Laboratory data

Q: What linear thermal expansion coefficient has been measured for MnCo1.5Fe0.5O4 (Fd-3m, 323 to 1073 K)?
A: 11 10⁻⁶/K.

Task: give the experimental result for Fe (Im-3m, 298 K).
Answer: linear thermal expansion coefficient 11.8 10⁻⁶/K

Task: give the experimental result for V5Si3 (I4/mcm, polycrystal, along c, 298 to 1273 K).
Answer: linear thermal expansion coefficient 11.7 10⁻⁶/K

Task: give the experimental result for CaWO4 (I41/a, powder, in the basal plane, 298 to 1273 K).
Answer: linear thermal expansion coefficient 12.7 10⁻⁶/K

Q: What linear thermal expansion coefficient has been measured for BaGa2GeSe6 (R3, along c, 300 K)?
A: 3.84 10⁻⁶/K.

Q: What linear thermal expansion coefficient has been measured for Ca1.017Mg0.916Fe0.070Mn0.006Zn0.001Si0.995O4 (Pnma, 298 K)?
A: 8.67 10⁻⁶/K.

Q: What linear thermal expansion coefficient has been measured for Na2SO4 (Fddd, powder, along a, 303 K)?
A: 11 10⁻⁶/K.

Task: give the experimental result for NaBr (Fm-3m, 300 K).
Answer: linear thermal expansion coefficient 42.3 10⁻⁶/K

Task: give the experimental result for TiO2 (P42/mnm, along c, at 298 K, by synchrotron x-ray diffraction, on a powder).
Answer: linear thermal expansion coefficient 9.37 10⁻⁶/K

Q: What linear thermal expansion coefficient has been measured for Ba(BO2)2 (R-3c, powder, along c, 293 to 973 K)?
A: 28 10⁻⁶/K.

Task: give the experimental result for CdCr2O4 (Fd-3m, 295 K).
Answer: linear thermal expansion coefficient 5 10⁻⁶/K

Task: give the experimental result for KCl (Fm-3m, 295 K).
Answer: linear thermal expansion coefficient 38.3 10⁻⁶/K

Q: What linear thermal expansion coefficient has been measured for InSb (F-43m, 300 K)?
A: 5.04 10⁻⁶/K.

Q: What linear thermal expansion coefficient has been measured for CdTe (F-43m, 300 K)?
A: 4.7 10⁻⁶/K.

Q: What linear thermal expansion coefficient has been measured for MnCo2O4 (Fd-3m, 323 to 1073 K)?
A: 14.4 10⁻⁶/K.

Q: What linear thermal expansion coefficient has been measured for AlHO2 (Pnma, along a, 300 K)?
A: 8.28 10⁻⁶/K.